| Crystal | Band gap (eV) |
|---|---|
| CsNdNb2O7 | 3.64 |
| NbPRh | 0 |
| Cu3NbS3.4Se0.6 | 2.44 |
| LiNb3O8 | 3.71 |
| KTa0.5Nb0.5O3 | 3.6 |
| Ca2Nb2O7 | 4.3 |